Ga0.2In0.8Sb
Band gap: 0.23 eV

Ga0.938In0.062As0.059Sb0.941
Band gap: 0.64 eV

UCoGa5
Band gap: 0 eV

GaSb
Band gap: 0.7 eV

GaTe0.65Se0.35
Band gap: 1.8 eV

In0.821Ga0.179As
Band gap: 0.54 eV

Al0.2Ga0.8Sb
Band gap: 0.94 eV

GaS0.37Se0.63
Band gap: 2.24 eV

CuAl0.5Ga0.5O2
Band gap: 2.84 eV

Ga2Sn2S5
Band gap: 2.14 eV